Some typical values of the gap are 0 eV for PdSn and 0 eV for Pd17Se15.